| Compound | Band gap (eV) |
|---|---|
| CeSn₃ | 0 |
| CaCe₂S₄ | 2.15 |
| CeTiGe | 0 |
| CeRh₂ | 0 |